Cu₃AsS₄ has a 1.24 eV band gap. Cu2CdGeS3.2Se0.8's band gap is approximately 1.88 eV. SnS0.8Se1.2's band gap is about 1.53 eV. For Sn₂SbS₂I₃, the band gap is 1.5 eV.